Bandgap
- silver chloride: 3.2 eV
- rubidium chloride: 8.29 eV
- Sr₃Fe₂Cl₂O₅: 2.2 eV
- Cs2SnI5.28Cl0.72: 1.38 eV